Experimental results

Measurements on VO2 (C2/m, nanostructure) yield a bulk modulus of 129.1 GPa. Measurements on TbVO4 (I41/a, powder) yield a bulk modulus of 163 GPa. By experiment, one obtains for Mg3Bi2 (P-3m1, powder, trigonal CaAl2Si2-type, 300 K) a bulk modulus of 37 GPa. By experiment, one obtains for InCuSe2 (I-42d) a bulk modulus of 72 GPa. Measurements on Fe1.05Te (P4/nmm, powder, tetragonal PbO-type (T phase), 300 K) yield a bulk modulus of 31.3 GPa. Measurements on Ca3Al2Si3O12 (Ia-3d, ceramic, cubic garnet) yield a bulk modulus of 171.2 GPa. By experiment, one obtains for LiInCr4O8 (F-43m, powder, cubic breathing-pyrochlore spinel) a bulk modulus of 186.7 GPa. By experiment, one obtains for CsN3 (I4/mcm, powder, 295 K) a bulk modulus of 18 GPa. Measurements on NiO (Fm-3m) yield a bulk modulus of 185 GPa. Measurements on CsPbBr3 (Pnma, powder, orthorhombic perovskite, 300 K) yield a bulk modulus of 17.5 GPa. By experiment, one obtains for InSe (R3m, 3-layer polytype) a bulk modulus of 35 GPa. Measurements on CaCO3 (R-3c, powder) yield a bulk modulus of 67 GPa. Measurements on Be3Al1.96Cr0.04Si6O18 (P6/mcc, beryl, hexagonal, 300 K) yield a bulk modulus of 170 GPa. Measurements on Al2Fe3(SiO4)3 (Ia-3d, polycrystal) yield a bulk modulus of 175.1 GPa. Measurements on KI (Fm-3m) yield a bulk modulus of 12.2 GPa. By experiment, one obtains for CrB2 (P6/mmm, 300 K) a bulk modulus of 240.2 GPa. Measurements on Na0.968Ca0.032Al0.968Mg0.032Si2O6 (C2/c) yield a bulk modulus of 138 GPa. Measurements on ZrP2O7 (Pbca, powder) yield a bulk modulus of 39 GPa. By experiment, one obtains for TiAl3 (I4/mmm) a bulk modulus of 97 GPa. By experiment, one obtains for InN (P63mc, powder) a bulk modulus of 126 GPa. By experiment, one obtains for CsCSN (Pnma) a bulk modulus of 13.2 GPa. By experiment, one obtains for SmVO4 (I41/a, powder) a bulk modulus of 133 GPa. By experiment, one obtains for CrBr3 (R-3, powder, rhombohedral layered, ambient-pressure phase, 300 K) a bulk modulus of 23 GPa. Measurements on LiMn2O4 (Fd-3m, powder, cubic spinel, 300 K) yield a bulk modulus of 119 GPa. By experiment, one obtains for MgSiO3 (P21/c) a bulk modulus of 111.1 GPa. By experiment, one obtains for Mn0.976Fe0.011Ca0.003Mg0.001CO3 (R-3c) a bulk modulus of 108.5 GPa. Measurements on Bi (R-3m, at 4.2 K, from ultrasonic wave velocities, on a single crystal) yield a bulk modulus of 34.2 GPa. By experiment, one obtains for Ti3GeC2 (P63/mmc, 300 K) a bulk modulus of 186 GPa. By experiment, one obtains for Y0.992La0.008As0.994P0.006O4 (I41/a) a bulk modulus of 149 GPa. By experiment, one obtains for AlN (Fm-3m, powder) a bulk modulus of 295 GPa. Measurements on Mg0.975Al0.102Si0.922O2.974 (Pnma, doped, orthorhombic distorted perovskite, 300 K) yield a bulk modulus of 246.3 GPa. Measurements on TiO2 (I41/amd, powder) yield a bulk modulus of 178 GPa.